DyV₂BiO₈ (Eg = 2.66 eV) is a semiconductor.

Take the energy gap of BiCuTeO to be 0.4 eV.